Band gap
- Sr2CuO3: 1.5 eV
- Cu3HoS3: 1.65 eV